Another example is La3NbO7, with a band gap of 3.9 eV. EuC4O4 is characterized by a band gap of about 2.64 eV.